The bandgap in Na4MgGe2Se6 amounts to 2.53 eV. Na6Si3S8O has a 3.57 eV bandgap. Na2MnGe2Se6 is a semiconductor. Its bandgap is around 1.93 eV. How wide is the bandgap in Na2Ta4O11? It's 4.3 eV.